Laboratory data

| composition | unit cell, experimental |
|---|---|
| Ca0.95Dy0.05Ti0.95Al0.05SiO5 (C2/c) | a = 6.543 Å |
| CaTiO3 (I4/mcm, 298 K) | a = 5.498 Å, c = 7.783 Å, 11.76 Å³ per atom |
| Ag2PbO2 (C2/c) | b = 8.704 Å |
| K2Ag2GeSe4 (Fddd) | a = 6.613 Å, b = 13.776 Å, c = 21.822 Å |
| BaMnFeF7 (C2/c, powder) | a = 13.797 Å, b = 5.343 Å, c = 14.764 Å |
| SrMoO4 (I41/a, powder, scheelite) | a = 5.394 Å, c = 12.019 Å |
| CePdAl (P-62m) | a = 7.22 Å, c = 4.233 Å |
| Dy2Mo2Se2O13H2F2 (Pmn21, orthorhombic polar Pmn21, 293 K) | a = 7.033 Å, b = 9.018 Å, c = 8.947 Å |
| CsPPbS4 (Pnma, 293 K) | a = 18.185 Å, b = 6.809 Å, c = 6.352 Å, 28.09 Å³ per atom |
| CdH14C10N4 (P3221, 250 K) | a = 8.695 Å, c = 13.668 Å, 10.29 Å³ per atom |
| ZnCl2 (P21/c) | 25.33 Å³ per atom |
| Li3B3H16N2 (P21, 298 K) | 8.70 Å³ per atom |
| PrAu2Ge2 (I4/mmm, powder, 1.5 K) | a = 4.354 Å, c = 10.428 Å |
| Cu2MnSnS4 (I-42m, 293 K) | a = 5.548 Å, c = 10.844 Å |
| Sr0.9La0.1CuO2 (P4/mmm, film) | a = 3.965 Å, c = 3.412 Å |
| LiGeSe2 (P-1, 296 K) | a = 6.773 Å, b = 8.68 Å, c = 10.63 Å |
| V2O3 (R-3c) | a = 4.952 Å, c = 14.002 Å, 9.91 Å³ per atom |
| TaTi (Im-3m) | a = 3.286 Å |
| Gd2NiAl4Ge2 (I4/mmm, polycrystal) | c = 19.419 Å |
| InPH5NO5 (P43212) | a = 9.416 Å, c = 11.159 Å, 9.51 Å³ per atom |
| Na2MgH10S2O13 (P21/c) | 9.83 Å³ per atom |
| K2PdO2 (Immm) | a = 8.523 Å, b = 6.089 Å, c = 3.119 Å |
| Ag5SbS4 (Cmc21) | a = 7.873 Å, b = 12.467 Å, c = 8.583 Å, 21.06 Å³ per atom |
| ErMn6Ge6 (P6/mmm) | a = 5.221 Å, c = 8.142 Å |
| BaNaEuSi3O9 (P212121, 293 K) | a = 5.637 Å, b = 11.483 Å, c = 12.535 Å, 13.52 Å³ per atom |
| Co2P2H4CO7 (C2/c, 293 K) | 10.36 Å³ per atom |
| Nd4Te3N2 (Pnma) | a = 7.306 Å, b = 11.596 Å, c = 11.315 Å |
| Ba3SrTa2O9 (P63/m) | a = 6.078 Å, c = 15.336 Å, 16.35 Å³ per atom |
| SrNaBi2Nb3O12 (Aea2, powder, orthorhombic three-layer Aurivillius, B2cb setting, 300 K) | a = 5.512 Å, b = 5.509 Å, c = 32.915 Å |
| LaCeRu4 (Fd-3m) | a = 7.619 Å |
| TbAl3(BO3)4 (R32, 100 K) | a = 9.299 Å, c = 7.259 Å |
| MnH4C6Br2N2 (P21, 298 K) | 15.32 Å³ per atom |